It takes about 3.92 eV to lift an electron across the band gap of Mg0.27Zn0.73O.

Zinc germanium diphosphide (ZnGeP₂) possesses a band gap of approximately 2.2 eV.

What is the band gap of CeMgZn₂? It has none, as it is a metal.

With a band gap of 3.21 eV, Zn₂NCl is a wide-gap material.